- C10H9CuIN (P-1, 298 K): unit cell (experimental) 11.1 Å³ per atom
- NO2 (Im-3): unit cell (experimental) a = 7.77 Å, 13.0 Å³ per atom
- ZrSnIr (P-62m): unit cell (experimental) a = 7.32 Å, c = 3.66 Å, 18.9 Å³ per atom
- C7H12O2 (P-1, 292 K): unit cell (experimental) 8.0 Å³ per atom
- Li2Ti6O13 (C2/m, powder, 295 K): unit cell (experimental) a = 15.35 Å, b = 3.75 Å, c = 9.15 Å
- HoNi4Al (P6/mmm): unit cell (experimental) a = 4.93 Å, c = 4.04 Å
- YRh3B (Pm-3m, powder, 300 K): unit cell (experimental) a = 4.16 Å
- Nb2O5 (C2/c): unit cell (experimental) b = 4.88 Å
- Ce3B2Cl3O6 (P63/m): unit cell (experimental) a = 9.2 Å, c = 5.81 Å, 15.2 Å³ per atom
- InTeO3F (P21/c): unit cell (experimental) a = 8.05 Å
- MnB2F8 (Pnma): unit cell (experimental) a = 8.6 Å, b = 5.45 Å, c = 10.87 Å, 11.6 Å³ per atom
- C3H8O3N2 (P21/c, 150 K): unit cell (experimental) 8.2 Å³ per atom